Another example is Cu2I2Se6, with a band gap of about 1.95 eV.

For Ba3In2Cu2Se2O5, the band gap is about 1.32 eV.

Take the band gap of Cu2O to be 2.1 eV.

Rb2Gd4Cu4S9 (E_g = 1.94 eV) is a semiconductor.

Another example is CuBiS2, with a band gap of 1.65 eV.

E_g(RbTb2CuSe4) = 1.62 eV.